With a band gap of approximately 1.5 eV, Tl4SnSe4 is a semiconductor.

For Pd2SnU2, the band gap is zero.